What is the gap of Zr? It has none, as it is a metal. The gap in Li₂ZrTeO₆ amounts to 4.06 eV. BaZr0.84Fe0.16O3 possesses a gap of around 3.0 eV. CsZnYSe₃ has a wider gap (2.41 eV) than BaHf0.64Zr0.36S3 (1.96 eV). With a gap of approximately 2.42 eV, ZnSe0.91Te0.09 is a semiconductor. Zn0.97Cd0.03Se exhibits a gap of around 2.66 eV. Another example is ZnGeN₂, with a gap of about 3.3 eV. $E_g$(Zn₂NBr) = 3.28 eV. What is the gap of CsZnDyTe₃? It is 2.12 eV.